The valence and conduction bands of Al0.28In1.72Se3 are separated by about 2.0 eV. Sr2V2Se3O13 is a semiconductor. Its gap is around 2.96 eV. The conduction band of Tl3AsSe3 lies 1.3 eV above its valence band. Pb0.83Sn0.17Se exhibits a gap of approximately 0.11 eV. ZnSe0.5Te0.5 is a semiconductor. Its gap is about 2.3 eV. Ag2BaGeSe4 exhibits a gap of approximately 1.57 eV. Another example is Cd2P2Se6, with a gap of 2.28 eV. CuCd2InSe4 is a semiconductor whose gap is around 1.05 eV. How wide is the gap in GaSe? It's 2.05 eV. Li2CdGeSe4's gap is around 2.5 eV.